The conduction band of strontium yttrium oxide lies 6.1 eV above its valence band. Strontium hafnate (SrHfO3) exhibits a band gap of 6.1 eV.